| Crystal | E_g (eV) |
|---|---|
| NaFe(WO₄)₂ | 2.3 |
| magnesium dititanate | 3.6 |
| lanthanum cobalt oxyphosphide | 0 |
| HoFe0.5Cr0.5O3 | 1.94 |
| K₂Cd(SeO₃)₂ | 4.77 |
| Ce₄Se₃O₄ | 1.69 |